Energy gap
- CsCuPSe₃: 2.44 eV
- CsTaN₂: 2.2 eV
- caesium iodide (CsI): 6.2 eV
- CsSnIBr₂: 1.65 eV